What is the gap of Hf₃Ge? It has none, as it is a metal. Hafnium(IV) nitride (Eg = 1.8 eV) is a semiconductor. It takes about 2.85 eV to lift an electron across the gap of SmHfO₂N. Hafnium nickel tin has a 0.49 eV gap. Another example is Hf₂Se₃S, with a gap of approximately 1.35 eV. The gap is 1.7 eV in KHfCuS₃, against 1.35 eV in HfS0.4Se1.6. The conduction band of HfS1.36Se0.64 lies 1.66 eV above its valence band. The gap of CsHfCuSe₃ is around 1.2 eV. Strontium hafnium oxide is known to have a gap of 6.1 eV.